Q: What unit cell has been measured for ThN (Fm-3m)?
A: a = 5.167 Å.

Task: give the experimental result for Ti1.038Fe0.912Mn0.05H1.9 (Cmmm).
Answer: unit cell c = 2.834 Å

Q: What unit cell has been measured for EuRhO3 (Pnma, 294 K)?
A: a = 5.757 Å, b = 7.679 Å, c = 5.298 Å, 11.71 Å³ per atom.

Q: What unit cell has been measured for GeI2 (P-3m1, powder)?
A: a = 4.251 Å, c = 6.828 Å.

Q: What unit cell has been measured for Ca5Hf3F22 (P21212, 301 K)?
A: a = 9.951 Å, b = 7.388 Å, c = 9.905 Å.

Q: What unit cell has been measured for Gd (P63/mmc)?
A: a = 3.636 Å, c = 5.783 Å, 33.10 Å³ per atom.

Q: What unit cell has been measured for CeAgSb2 (P4/nmm)?
A: a = 4.364 Å, c = 10.722 Å.

Q: What unit cell has been measured for SmPd2P2 (I4/mmm, powder)?
A: a = 4.1 Å, c = 9.87 Å.

Q: What unit cell has been measured for CaMgC2O6 (R-3)?
A: a = 4.803 Å, c = 15.984 Å, 10.65 Å³ per atom.

Task: give the experimental result for TlCrS2 (R3m).
Answer: unit cell a = 3.538 Å, c = 21.92 Å

Q: What unit cell has been measured for ErSeF (P63/mmc, powder)?
A: a = 4.072 Å, c = 17.6 Å.

Task: give the experimental result for La0.96Sr0.04GaO3 (Pnma).
Answer: unit cell b = 7.771 Å

Q: What unit cell has been measured for EuC2N2O2 (R3c, 293 K)?
A: a = 11.857 Å, c = 12.564 Å, 12.14 Å³ per atom.

Q: What unit cell has been measured for C14H16N6NiO4S2 (P-1, 123 K)?
A: 11.07 Å³ per atom.

Q: What unit cell has been measured for LiAl0.2Zn0.8 (Fd-3m)?
A: a = 6.247 Å.

Task: give the experimental result for NaTiSi2O6 (P-1, 130 K).
Answer: unit cell 10.89 Å³ per atom

Task: give the experimental result for FePd4 (Fm-3m).
Answer: unit cell a = 3.858 Å

Q: What unit cell has been measured for CuH20S2N2O14 (P21/c, 10 K)?
A: 8.67 Å³ per atom.

Task: give the experimental result for Ni0.1Zn0.9Al2O4 (Fd-3m).
Answer: unit cell a = 8.06 Å

Q: What unit cell has been measured for CaFe2As2 (I4/mmm)?
A: a = 3.872 Å, c = 11.73 Å.

Task: give the experimental result for CuSO4 (Pnma).
Answer: unit cell a = 8.39 Å, b = 6.69 Å, c = 4.83 Å, 11.30 Å³ per atom

Q: What unit cell has been measured for C10H7N3 (P-1, 114 K)?
A: 10.36 Å³ per atom.

Q: What unit cell has been measured for CuGaS2 (I-42d, nanostructure)?
A: a = 5.349 Å, c = 10.47 Å.

Task: give the experimental result for Al(BMo)2 (Cmmm, powder).
Answer: unit cell a = 3.08 Å, b = 11.57 Å, c = 3.149 Å